SrHfO3 (Pnma) was studied experimentally, and its Ce3+ absorption energy equals 4.1 eV.

LaN5Si3 (P212121) was studied experimentally, and its Ce3+ absorption energy equals 3.6 eV.